Going from Hf3Fe(CuS4)2 to K3Cu3Th2S7, the band gap rises from 0.22 eV to 2.49 eV.